Band gap
- In0.93Ga0.07As: 0.48 eV
- Ga0.997B0.003Se: 1.96 eV
- LaMg₆Ga₆S₁₆: 3.0 eV
- SrGa₂S₄: 4.4 eV
- Al0.2Ga1.8O3: 4.79 eV
- AgGaO₂ (β): 2.18 eV
- Ga0.6In0.4Sb: 0.4 eV
- CdGa₂O₄: 3.5 eV
- Zn₃GaInS₆: 3.26 eV
- CdGa₂Se₄: 2.43 eV